HgI2 (tetragonal) is a semiconductor with a band gap of approximately 2.13 eV.

Another example is caesium antimony iodide, with a band gap of about 2.04 eV.

Cs2Sn2IBr5 is a semiconductor. Its band gap is about 1.71 eV.

Sn2SbS1.8Se0.2I3 is a semiconductor. Its band gap is approximately 1.6 eV.